For BaHgSnSe4, Eg = 1.98 eV. What is the bandgap of NdSe? It has none, as it is a metal. Ba3SiSe5 has a bandgap of about 2.58 eV. The valence and conduction bands of GaTe0.65Se0.35 are separated by around 1.8 eV.